According to lab measurements, Fe2.25Si0.75O4 (Fd-3m) has a unit cell of a = 8.286 Å.

According to lab measurements, Gd0.83Yb0.1Er0.02Sc0.05VO4 (I41/amd, nanostructure) has a unit cell of a = 7.176 Å, c = 6.33 Å.

In the laboratory, C14H14F2N2NiO10S2 (P-1, 150 K) shows a unit cell of 10.09 Å³ per atom.

According to lab measurements, Yb2AlSi2 (P4/mbm) has a unit cell of a = 6.765 Å.

According to lab measurements, GaCuP2Cl4 (Ccce, 100 K) has a unit cell of a = 11.065 Å, b = 11.421 Å, c = 12.466 Å, 24.62 Å³ per atom.

According to lab measurements, ZnBr2 (I41/acd) has a unit cell of a = 11.389 Å, c = 21.773 Å, 29.42 Å³ per atom.

In the laboratory, NbTe2 (C2/m, powder) shows a unit cell of b = 3.634 Å, c = 9.308 Å.

According to lab measurements, H3CN2O (P21/c, 296 K) has a unit cell of 8.54 Å³ per atom.